Laboratory data

composition, source, unit cell
"C4H5O2 (P21/c, 293 K)", experimental, 9.4 Å³ per atom
"NiPt (P4/mmm, polycrystal)", experimental, c = 3.6 Å
AlCrCo2 (Fm-3m), experimental, a = 5.73 Å
"Cr2FeTe4 (C2/m, powder, 295 K)", experimental, b = 3.93 Å
CsZnCuF6 (Fd-3m), experimental, a = 10.24 Å
La4Sb3 (I-43d), experimental, "a = 9.63 Å, 31.9 Å³ per atom"
LiY2Ti2S2O5 (Immm), experimental, "a = 3.83 Å, b = 3.92 Å, c = 22.3 Å, 14.0 Å³ per atom"
"Al2Cu0.1Zn0.9O4 (Fd-3m, nanostructure)", experimental, a = 8.05 Å
NaFeF3 (Cmcm), experimental, "a = 3.14 Å, b = 10.21 Å, c = 7.46 Å"
"C11H8ClN3O (P-1, 173 K)", experimental, 10.5 Å³ per atom
Mn0.9Mg0.1TiO3 (R-3), experimental, "a = 5.13 Å, c = 14.24 Å"
PrBPd3 (Pm-3m), experimental, "a = 4.19 Å, 14.8 Å³ per atom"